{"formula": "GaN (P63mc): Linear pressure coefficient dEg/dp of the band gap of wurtzite GaN under hydrostatic pressure, from photoluminescence; positive means the gap widens on compression", "source": "experimental", "value [meV/GPa]": 41.4}
{"formula": "InP (P63mc, nanostructure): Linear hydrostatic pressure coefficient of the B transition (conduction band to second valence band, just above the fundamental gap) of wurtzite InP, from room-temperature photoluminescence fitted as E0 + alpha*P + beta*P^2; positive means the energy rises under compression (uncertainty 0.5 meV/GPa)", "source": "experimental", "value [meV/GPa]": 89.3}